AuMn has a band gap of 0 eV. It is a metal.

Au2Bi is metallic, so its band gap is 0 eV.

The accepted value for the band gap of CsCdAuS2 is around 3.06 eV.

It takes 0.6 eV to lift an electron across the band gap of gold monoselenide.

InAs0.4Sb0.6 is a narrow-gap material with a band gap of 0.1 eV.

Titanium arsenide (TiAs) is a metal, with no band gap.